The accepted value for the bandgap of Na3C3N3O3 is approximately 5.06 eV.

For Ti2GeC, the bandgap is zero.

YRu2B2C is a metal, with no bandgap.

What is the bandgap of K2PdC2? It is around 2.55 eV.